Cs2HgSe2 is known to have a band gap of 2.9 eV. Hg2Cl2 is a wide-gap material whose band gap is about 3.5 eV.